PtTe is a metallic conductor, and has no band gap.

$E_g$(Sr₂CdTeO₆) = 3.8 eV.